Laboratory data

In the laboratory, W0.995Bi0.005O3 (P21/c, nanostructure, UV-visible spectra) shows a band gap of 2.58 eV.

According to lab measurements, Zn3P2 (P42/nmc, film, tetragonal, spectroscopic ellipsometry) has a band gap of 1.52 eV.

According to lab measurements, Sr2ZnMoO6 (I4/m, powder, diffuse reflectance) has a band gap of 2.7 eV.

In the laboratory, GdSF (P4/nmm, optical absorption edge) shows a band gap of 2.53 eV.

According to lab measurements, Mg0.1Zn0.9O (P63mc, film, wurtzite, spectroscopic ellipsometry) has a band gap of 3.48 eV.

According to lab measurements, C18H12 (P-1, upper end of the quoted range of measured gaps) has a band gap of 3.4 eV.

In the laboratory, BaAg2GeSe4 (I222, diffuse reflectance, 298 K) shows a band gap of 1.57 eV.

In the laboratory, LaHfO2N (Pnma) shows a band gap of 3.35 eV.